What is the band gap of IrSiZr? It has none, as it is a metal. Zr₂SC is metallic, so its band gap is 0 eV. Os₂Zr is a metal ($E_g$ = 0 eV). Zr₅Ge₃ has no band gap: it is a metal. Zr₃Bi is metallic, so its band gap is 0 eV. The band gap of ZrSe₃ is around 1.1 eV.